Another example is RbGaGeS4, with a band gap of approximately 3.26 eV. The accepted value for the band gap of In0.99Ga0.01As is 0.41 eV. What is the band gap of AuGa2? It has none, as it is a metal. The band gap of Ga1.4In0.6O3 is approximately 3.98 eV.